Take the gap of Cd(InTe2)2 to be approximately 1.15 eV. Na3In2P3 (E_g = 1.27 eV) is a semiconductor. It takes 0.7 eV to lift an electron across the gap of Hg5In2Te8. In3As1.989P1.011 is a semiconductor. Its gap is around 0.7 eV.